The bandgap is 4.3 eV for BaPS3, 2.1 eV for ZnSiP2, 2.08 eV for CsPbPSe4 and 1.35 eV for InP.